Si4Al2O2N6 has a wider band gap (6.2 eV) than Li3SrMnN3 (1.11 eV).

For Ta0.5Hf0.5N0.5O1.5, E_g = 2.27 eV.

Th3N4 exhibits a band gap of 1.7 eV.

The band gap in SnC2(SN)2 amounts to around 3.37 eV.

The band gap in Zn2PN3 amounts to 3.7 eV.